The accepted value for the band gap of LiMgN is about 3.3 eV. Li₂CoSn₃S₈ is a semiconductor. Its band gap is 1.36 eV. The band gap is 4.0 eV in LiInO₂, against 2.2 eV in Li0.5Ag0.5GaSe2.